| Crystal | Band gap (eV) |
|---|---|
| Hg3AsSe4I | 2.13 |
| SnS0.1Se0.9 | 0.86 |
| ZrSe3 | 1.1 |
| PbSeO4 | 4.3 |
| Hf2Se3S | 1.35 |
| K2Mg0.5Zn2.5Se4 | 3.06 |
| YbMo6Se8 | 0 |
| SnS1.62Se0.38 | 1.79 |
| CuIn2Se3.5 | 1.22 |
| Mg2GeSe4 | 2.02 |